How wide is the band gap in Zn2BHO4? It's 5.33 eV.

LiAg3(RuO3)2 is characterized by a band gap of approximately 0.1 eV.

Iron(II) chromite exhibits a band gap of approximately 2.5 eV.

For Pr2TeO6, the band gap is 3.7 eV.